## Al(MoS2)4 (F-43m, powder, 300 K)
Experimental results
unit cell: a = 9.729 Å

## C10H9ClO2 (P-1, 296 K)
Experimental results
unit cell: 10.59 Å³ per atom

## Ba3Y2B6O15 (Ia-3, 153 K)
Experimental results
unit cell: a = 14.253 Å, 13.92 Å³ per atom

## TiNi1.52Al5 (I4/mmm)
Experimental results
unit cell: a = 3.984 Å, c = 14.073 Å